SrGa2S4 has a band gap of 4.4 eV.

SrPd2Ge2 has no band gap: it is a metal.

Sr2InO3CuS is a semiconductor whose band gap is approximately 2.29 eV.

SrCrO4 is a semiconductor with a band gap of approximately 2.44 eV.